Measured properties

## In2Pt (Fm-3m, polycrystal)
Experimental results
unit cell: a = 6.37 Å

## CaHgPb (P63/mmc)
Experimental results
unit cell: a = 4.909 Å, c = 7.367 Å, 25.62 Å³ per atom

## CeSn2Pt2 (P4/nmm)
Experimental results
unit cell: a = 4.581 Å, c = 10.385 Å, 21.79 Å³ per atom

## Tl3AsO4 (P63, 298 K)
Experimental results
unit cell: a = 8.526 Å, c = 5.238 Å

## C11H9O (P-1, 100 K)
Experimental results
unit cell: 9.35 Å³ per atom

## Cs6MnTe4 (P63mc)
Experimental results
unit cell: a = 11.677 Å, c = 8.97 Å

## YMn0.24Ge2 (Cmcm)
Experimental results
unit cell: a = 4.106 Å, b = 15.863 Å

## RbUB5O11F (Cc, 100 K)
Experimental results
unit cell: 13.13 Å³ per atom

## C18H16Cl2N4Pd (P-1, 293 K)
Experimental results
unit cell: 10.83 Å³ per atom

## GaP (P63mc, nanostructure)
Experimental results
unit cell: a = 3.839 Å, c = 6.34 Å

## Sb2Te3 (R-3m, powder, rhombohedral tetradymite, hexagonal setting, 300 K)
Experimental results
unit cell: a = 4.256 Å, c = 30.363 Å

## C14H26NiO6 (P-1, 293 K)
Experimental results
unit cell: 8.66 Å³ per atom

## BiH13C4SI5N (Pna21, 293 K)
Experimental results
unit cell: a = 16.385 Å, b = 12.614 Å, c = 8.475 Å, 17.52 Å³ per atom

## Tl1.88Mo6Se6 (P63/m)
Experimental results
unit cell: a = 8.934 Å, c = 4.494 Å

## AgC4O3N3H6S (P-1, 296 K)
Experimental results
unit cell: 11.33 Å³ per atom

## Ni2MnGa (Fm-3m, powder, cubic L2_1 Heusler austenite)
Experimental results
unit cell: a = 5.825 Å